composition	value (experimental) [fraction of B sites]
MgB2 (P6/mmm): Solubility limit of carbon on the boron site of MgB2, as x in Mg(B1-xCx)2, for crystals grown at 5 GPa and about 1600 degC (uncertainty 0.01)	0.15